Take the band gap of dicesium uranium hexachloride (Cs2UCl6) to be about 3.17 eV.

For triuranium silicide (U3Si), the band gap is zero.